Band gap
- Na0.2K0.8AsSe2: 2.07 eV
- Na2SnO3: 4.2 eV
- NaSn0.5Fe0.5S2: 1.5 eV
- NaSbO3: 3.6 eV
- Na2BaSnS4: 3.27 eV
- Na: 0 eV